## WS2 (R3m, nanostructure, 1 layer, reflection contrast, 12 K)
Measured results
optical gap: 2.12 eV

## Cs3Cu2I5 (Pnma, as the lowest-energy peak, at 10 K, by photoluminescence excitation spectroscopy, on a single crystal)
Measured results
optical gap: 4.25 eV

## C5H6ClN3O2 (P21, UV-Vis transmission cutoff)
Measured results
optical gap: 2.87 eV

## EuZrS3 (Pnma, at an unstated temperature, by ultraviolet-visible-near-infrared spectroscopy)
Measured results
optical gap: 1.09 eV

## WSe2 (P63/mmc, monolayer, photoluminescence, 77 K)
Measured results
optical gap: 1.74 eV

## Mo0.53W0.47S2 (P63/mmc, 1 layer, photoluminescence peak at ambient conditions)
Measured results
optical gap: 1.9 eV

## Ca0.999Eu0.001MgSi2O6 (C2/c, host exciton peak in synchrotron VUV luminescence excitation, 10 K)
Measured results
optical gap: 7.9 eV

## WS2 (P63/mmc, monolayer, photoluminescence microscopy, 8 K)
Measured results
optical gap: 2.03 eV